Cadmium gallium selenide (CdGa2Se4) exhibits a bandgap of about 2.43 eV.

Consider SrCdSnSe4, which has a bandgap of about 1.54 eV.

Cadmium germanium arsenide (CdGeAs2) is characterized by a bandgap of around 0.53 eV.

The bandgap of Zn0.1Cd0.9Te0.1S0.9 is about 2.16 eV.

Another example is Li4CdGe2S7, with a bandgap of 3.6 eV.

EuCdGeSe4 is a semiconductor whose bandgap is 2.25 eV.